CsBi4Te6 is known to have a forbidden gap of 0.1 eV. Cs2LiVO4 is characterized by a forbidden gap of around 3.7 eV. The valence and conduction bands of CsCl are separated by around 8.3 eV. CsZnPrTe3 ($E_g$ = 2.12 eV) is a semiconductor. Going from Cs3Sb to CsZnYSe3, the forbidden gap rises from 1.6 eV to 2.41 eV.